Experimental results

compound, source, work function [eV]
"Cs2Te (Pnma, film)", experimental, 2.3
"CH3NH3SnBr3 (Pm-3m, film)", experimental, 4.6
"Pt (Fm-3m, film)", experimental, 5.5
"Al (Fm-3m, surface, (110) face, fcc)", experimental, 4.3
"Ta (Im-3m, surface, (110) face, bcc)", experimental, 4.8
"MoS2 (P63/mmc, few layer, 2 layers, bilayer)", experimental, 4.5
"TmFeO3 (P63cm, film, (001) face, hexagonal)", experimental, 4.6
"SnH5CI3N2 (Amm2, film)", experimental, 4.9
"TlBiSe2 (R-3m, surface, (001) face, 300 K)", experimental, 4.7
"TaC (Fm-3m, (001) face)", experimental, 4.3
Ge (Fd-3m), experimental, 4.8
"Cu (Fm-3m, surface, (100) face, fcc)", experimental, 4.7
"WSe2 (P63/mmc, monolayer)", experimental, 4
"Si (Fd-3m, (111) face)", experimental, 4.8